Ga0.878In0.122As0.113Sb0.887 is a semiconductor whose band gap is 0.58 eV.

The valence and conduction bands of Y₂GdSbO₇ are separated by 2.44 eV.

Co(SbO₃)₂ is characterized by a band gap of 1.82 eV.

MnSb₂S₄ has a wider band gap (1.0 eV) than Si₂Sb₂Te₅ (0.62 eV).

Gd₂InSbO₇ is a semiconductor with a band gap of around 2.9 eV.

V₃Sb is a metal, with no band gap.

How wide is the band gap in Ca₅Ga₂Sb₆? It's 0.43 eV.

The band gap of PdSbSe is 0 eV, as it is metallic.

The band gap of LaOs₄Sb₁₂ is 0 eV, as it is metallic.